composition	unit cell (experimental)
GdInO3 (P63cm, 273 K)	a = 6.33 Å, c = 12.33 Å, 14.3 Å³ per atom
TiBi2 (Fddd, 298 K)	a = 5.77 Å, b = 10.32 Å, c = 19.49 Å
Cd2H16C4O15S (C2/c, 295 K)	10.1 Å³ per atom
Nb2CuO6 (P21/c)	11.4 Å³ per atom
Sr2GaO3CuSe (P4/nmm, powder)	a = 3.9 Å
Ba5P3BrO12 (P63/m, 293 K)	a = 10.34 Å, c = 7.67 Å, 16.9 Å³ per atom
PdSe2O5 (C2/c, 193 K)	14.5 Å³ per atom
Ni3Sn4 (C2/m)	17.9 Å³ per atom